| Crystal | Band gap (eV) |
|---|---|
| BaO3Os | 0 |
| TiOsP | 0 |